Cu3NbS3.4Se0.6 is a semiconductor with a bandgap of approximately 2.44 eV. Dy3GaS6 is a semiconductor whose bandgap is approximately 2.8 eV. Hexaindium heptasulfide (In6S7) is characterized by a bandgap of about 0.64 eV. Another example is Ba2As2S5, with a bandgap of around 2.02 eV. The conduction band of LaErS3 lies approximately 1.6 eV above its valence band. How wide is the bandgap in CsGaS3? It's 2.78 eV. The valence and conduction bands of Pb9Sb8S21 are separated by 1.5 eV. The conduction band of KBiP2S6 lies around 2.3 eV above its valence band. E_g(C10H4N4S4) = 2.61 eV. What is the bandgap of Ru2Th? It has none, as it is a metal.